The band gap is 4.1 eV for Tm(IO3)3, 3.91 eV for Li6PS5I, 1.4 eV for CuTeI, 4.2 eV for LuI3, 1.5 eV for Cs2TeI6 and 1.3 eV for Cs2PtI6.